Table 1. Band gap of some solids
Material	E_g (eV)
CaRbFe4As4	0
Rb2TeBr6	2.19
RbHg	0
Rb3Cu8Se6	0